Cd0.9432Zn0.0568Te
Gap: 1.55 eV

Sr(ZnSb)2
Gap: 0.27 eV

CaZn2N2
Gap: 1.9 eV

Na2ZnGe2S6
Gap: 3.25 eV

Zn2NCl
Gap: 3.21 eV

zinc silicon phosphide (ZnSiP2)
Gap: 2.1 eV

ZnLa2Se4
Gap: 1.86 eV

ZnCd2Se3
Gap: 1.99 eV

CsZnGdTe3
Gap: 2.12 eV

Zn0.83Cd0.17Se
Gap: 2.49 eV